The conduction band of Hg₃Bi₂S₂Cl₈ lies around 3.26 eV above its valence band. KHg₂ has a band gap of 0 eV. It is a metal. It takes about 2.84 eV to lift an electron across the band gap of HgGa₂S₄. Take the band gap of Hg₂Ta₂O₇ to be 1.8 eV. Hg₂GeSe₄ is known to have a band gap of around 1.17 eV. HgS possesses a band gap of 2.0 eV. It takes 4.13 eV to lift an electron across the band gap of HgSO₄. HgI₂ (tetragonal) is characterized by a band gap of about 2.13 eV. Going from BaHgSe₂ to ZnHg₃S₂Cl₄, the band gap rises from 1.56 eV to 2.65 eV.